For RbZn2BO3Cl2, $E_g$ = 6.26 eV.

Zinc silicon diarsenide (ZnSiAs2) is a semiconductor. Its band gap is 1.7 eV.